Values from experiment

- Nb2CS (P63/mmc, powder, 293 K): Fractional z coordinate of Nb (its height above the C/B plane, in units of c) with a nominal 20% of the C replaced by B, Nb2SB0.2C0.8; it rises from 0.09716 in boron-free Nb2SC: value (measured) 0.09758 fraction of c
- VO2 (P42/mnm, powder, 300 K): Size of the average displacement of the metal atoms along c, either way from the ideal rutile site (zero in ideal rutile), from short-range metal-metal pairing at 300 K with 10% of V replaced by Mo: value (measured) 0.0221 fraction of c